Measured properties

Mn3Al10 (P63/mmc, 296 K): Fraction of the Mn (6h) sites taken by Ni in Ni-doped Mn3Al10 of composition Al20Mn5.37Ni1.31 (4.9 at.% Ni); all three Al sites refine as fully occupied by Al | lab-measured | value 0.105 fraction of sites